The bandgap is 2.08 eV for CeSF, 2.2 eV for AgF2, 0.9 eV for BaFMgBi and 9.8 eV for GaF3.